Take the energy gap of PtAs2 to be approximately 0.5 eV. PtCo is a metal, with no energy gap. The energy gap of Al2Pt is 0 eV, as it is metallic. CePtSi3 is a metal (Eg = 0 eV). PtFe has no energy gap: it is a metal. Pt2SnU2 is a metal, with no energy gap. The energy gap of MnPt is 0 eV, as it is metallic. UPt2Ge2 has no energy gap: it is a metal. What is the energy gap of Bi2Pt? It has none, as it is a metal. What is the energy gap of PtTa? It has none, as it is a metal.